What is the band gap of Ti2SC? It has none, as it is a metal. Ti0.997V0.003O2 has a 3.16 eV band gap.